Some typical values of the band-gap energy are 1.6 eV for cesium palladium(IV) bromide, 0 eV for yttrium palladium borocarbide (YPd2B2C), 0 eV for TaPdTe5 and 1.83 eV for potassium chloropalladite.